| Material | Eg (eV) |
|---|---|
| rhodium sesquisulfide (Rh₂S₃) | 0.8 |
| Zr₄Rh₂O | 0 |
| Sc₃Rh | 0 |
| CeB₂Rh₂C | 0 |
| U₂SnRh₂ | 0 |
| rhodium ditelluride (RhTe₂) | 0 |
| Rh₃Th₇ | 0 |
| LaRhGe₃ | 0 |
| Ca₃B₆Rh₈ | 0 |
| RhSn₂ | 0 |